TaON (P21/c)
Bandgap: 2.4 eV

Sr(ZnN)2
Bandgap: 1.6 eV